Take the gap of As to be 0.3 eV. Another example is CdSnAs2, with a gap of about 0.26 eV. Take the gap of LiZnAs to be around 1.51 eV. LaCoAsO is a metallic conductor, and has no gap. As0.7P0.3 possesses a gap of about 0.28 eV. Hg3AsSe4I has a wider gap (2.13 eV) than ZnSnAs2 (0.7 eV). With a gap of 0.58 eV, Ga0.878In0.122As0.113Sb0.887 is a semiconductor. With a gap of 1.3 eV, OsAsS is a semiconductor. What is the gap of Cu3AsS3? It is 1.0 eV.